Band gap
- Na6Cd7S10: 2.62 eV
- Ho3GaS6: 3.03 eV
- BaHf0.365Zr0.635S3: 1.89 eV
- CsCdAuS2: 3.06 eV
- Na2SrGeS4: 3.8 eV
- Na6ZnS4: 3.47 eV